CuRhO2
Band gap: 1.9 eV

CeClO
Band gap: 3.05 eV

Sr3GeOS4
Band gap: 4.1 eV

RbIO3
Band gap: 4.0 eV

Sr2GaO3CuS
Band gap: 2.43 eV

Pr2O3
Band gap: 3.8 eV